The valence and conduction bands of Pb2Se2O7 are separated by 3.49 eV. Ga1.2In0.8O3 exhibits a band gap of about 3.82 eV. The conduction band of H2O lies approximately 7.4 eV above its valence band. Fe2O3 ($E_g$ = 2.2 eV) is a semiconductor. The valence and conduction bands of BiOBr0.375I0.625 are separated by 1.76 eV. The band gap of Gd2CuO4 is around 1.41 eV.